PbSbO₂Br is known to have a band gap of approximately 2.67 eV. E_g(CuSbPbS1.5Se1.5) = 1.06 eV. How wide is the band gap in KSbS₂? It's 1.67 eV. Another example is Mg3Sb1.1Bi0.9, with a band gap of approximately 0.24 eV. The valence and conduction bands of Ba₃SnSb₂Se₈ are separated by about 0.97 eV. Take the band gap of Ca6Sb0.94Bi1.06N2 to be 1.1 eV.